Laboratory data

compound	melting point (measured) [K]
C11H9NO2S2 (P21/c)	516
MnSi (P213)	1550
BaGa2GeS6 (R3)	1260
Cs2LiVO4 (Cmc21, powder)	1100
Zr2Ni7 (C2/m)	1680
GdBi (Fm-3m)	2040
HfCr2 (P63/mmc)	2100
C2H6O2S (Cmcm)	382
Al3Pt2 (P-3m1)	1800
Np (Im-3m)	913
GdB4 (P4/mbm)	2920
HoZn (Pm-3m)	1380
TaCr2 (P63/mmc)	2290
AlCo (Pm-3m)	1950
LiAl(SiO3)2 (P43212)	1700
Cs3NdI6 (Fm-3m)	962
UN (Fm-3m, under at least 2.5 atm of nitrogen)	3120
Tm2O3 (P63/mmc)	2710
Cs2HfCl6 (Fm-3m)	1090
Ga2O3 (C2/m)	2080
CeIn3 (Pm-3m)	1450
Nd2O3 (Im-3m)	2580
BaSi2 (Pnma)	1450
KNO3 (R-3m, powder)	607